| Material | Band gap (eV) |
|---|---|
| Cs1.96K0.04AgBiBr6 | 1.75 |
| Cs3Bi1.2Sb0.8Br9 | 2.47 |
| Cs3Bi2Br4.44I4.56 | 2.13 |
| Cs2SnP2Se6 | 2.06 |